For BaBi2Nb2O9, the bandgap is 3.3 eV. For Ba2Cd(BO2)6, E_g = 4.59 eV. E_g(Ba3GeO) = 0.58 eV. What is the bandgap of BaPd(SeO3)2? It is 2.15 eV. Ba5(BO3)3F is characterized by a bandgap of 5.3 eV. Take the bandgap of BaF2 to be approximately 10.59 eV. BaIn2Se4 is known to have a bandgap of about 2.62 eV. BaMn2Sb2's bandgap is 0.41 eV. BaCuTeF is a semiconductor with a bandgap of 2.3 eV. Li2BaGeSe4 has a bandgap of about 2.4 eV.